With a gap of 2.5 eV, Ag2ZnGeS4 is a semiconductor.

BaCdGeSe4 is known to have a gap of 1.77 eV.

Na2GeSe3 is a semiconductor whose gap is about 2.6 eV.

BaHgGeSe4 ($E_g$ = 2.49 eV) is a semiconductor.

MnGe has no gap: it is a metal.

CaGe3 is a metallic conductor, and has no gap.